KH2PO4 is an insulator with a band gap of 7.0 eV.

$E_g$(KThCuS3) = 2.95 eV.

The accepted value for the band gap of K2SiF6 is 9.6 eV.

It takes 4.09 eV to lift an electron across the band gap of KLaTiO4.